Li0.2Zn0.8Ge1.2Ga0.8N3 exhibits a bandgap of approximately 3.16 eV. The bandgap is 4.95 eV in C4H8N2O3, against 2.46 eV in Mn3As2H26S8N10. For MnGeN2, the bandgap is around 2.5 eV. How wide is the bandgap in Mn0.55Zn0.45GeN2? It's about 2.6 eV. CuNbN2 possesses a bandgap of around 1.3 eV.